Band gap
- Sr0.25Pb1.75GeSe4: 1.45 eV
- Sr2Sb2Se3O2: 1.72 eV
- strontium tin oxide (SrSnO3): 4.16 eV
- SrCr2As2: 0 eV
- Sr18Ge9O5S31: 3.61 eV
- Sr(ZnSb)2: 0.27 eV
- Sr5Ta4O15: 4.75 eV
- PbTa2V2O11: 2.24 eV
- strontium pyrotantalate: 4.6 eV
- strontium yttrium tantalate (Sr2YTaO6): 4.7 eV